La3Ge2S8I has a wider forbidden gap (3.1 eV) than GeS0.79Se0.21 (1.49 eV).

Another example is RbTaGeS5, with a forbidden gap of around 1.92 eV.

Take the forbidden gap of CdGeAs2 to be around 0.53 eV.

The forbidden gap in Ba3GeS5 amounts to about 3.0 eV.

Consider Sr2CdGe2OS6, which has a forbidden gap of 3.13 eV.

The forbidden gap of CeFe2Ge2 is 0 eV, as it is metallic.

It takes 3.52 eV to lift an electron across the forbidden gap of Sr3GeOSe4.

The forbidden gap of Sr(ZnGe)2 is 0 eV, as it is metallic.

The valence and conduction bands of Zn2GeO4 are separated by 4.68 eV.